Take the forbidden gap of PbBiO2Cl to be approximately 2.55 eV.

BiZn2VO6 is a semiconductor with a forbidden gap of about 2.4 eV.

It takes 1.65 eV to lift an electron across the forbidden gap of CuBiS2.

It takes 0.3 eV to lift an electron across the forbidden gap of Eu(MgBi)2.

What is the forbidden gap of PbBi2O6? It is 1.92 eV.

How wide is the forbidden gap in Mn(BiTe2)2? It's 0.17 eV.